Ca6As1.01Sb0.99N2 has a band gap of 1.5 eV.

The conduction band of C16H22Cl6F2N2Sn lies approximately 4.24 eV above its valence band.